Measured properties

UCo (I213) | lab-measured | superconducting temperature 1.7 K
Sr3B6Rh8 (Fmmm) | lab-measured | superconducting temperature 3.4 K
Ba2Cu3EuO7 (Pmmm, on a powder) | lab-measured | superconducting temperature 92 K
HfOs2 (P63/mmc, by magnetisation, on a polycrystal) | lab-measured | superconducting temperature 2.69 K
LaPb3 (Pm-3m) | lab-measured | superconducting temperature 4.18 K
Nb6Sn5 (Immm) | lab-measured | superconducting temperature 2.07 K
Re7B3 (P63mc, by magnetic susceptibility, on a polycrystal) | lab-measured | superconducting temperature 3.3 K
LaAuSb2 (P4/nmm, in the charge-density-wave state, by resistivity, specific heat and susceptibility) | lab-measured | superconducting temperature 0.64 K
UPt3 (P63/mmc, by electrical resistance, on a single crystal) | lab-measured | superconducting temperature 0.56 K
AsFeO3Sr2V (P4/nmm) | lab-measured | superconducting temperature 37.2 K
ScRuSi (Pnma, with a transition spread from 2.0 to 2.9 K, from the heat capacity's jump, on a polycrystal) | lab-measured | superconducting temperature 2.35 K
BaAlGe (P-6m2, by magnetic susceptibility, on a pressed powder) | lab-measured | superconducting temperature 6.3 K